| Compound | Band gap (eV) |
|---|---|
| K4GeSe4 | 2.46 |
| KSnAsS5 | 2.11 |
| potassium tetrachloropalladate (K2PdCl4) | 1.83 |
| KCeSe4 | 1.59 |
| potassium bromide (KBr) | 7.4 |
| KSmGeSe4 | 2.2 |